Band gap
- Ag2BaGeS4: 2.12 eV
- Sr2ZnGe2O7: 4.31 eV